{"formula": "BiPO4 (P21/c, powder)", "source": "experimental", "highest zone-centre phonon [cm⁻¹]": 1080}
{"formula": "BN (F-43m, zinc blende (cubic))", "source": "experimental", "highest zone-centre phonon [cm⁻¹]": 1060}
{"formula": "MgNb2O6 (Pbcn, powder)", "source": "experimental", "highest zone-centre phonon [cm⁻¹]": 907}